Some typical values of the bandgap are 1.94 eV for BaHf0.54Zr0.46S3, 0.23 eV for BaZn2As2, 3.97 eV for Sr0.98Ba0.02SnO3, 3.8 eV for Ba5Nb4O15, 0 eV for BaC6, 0 eV for Au5Ba, 3.1 eV for Ba1.812H2.618Br, 3.63 eV for Ba3S(GeOS3), 3.1 eV for barium tin oxide and 0.79 eV for Ba3Sn0.87Bi2.13Se8.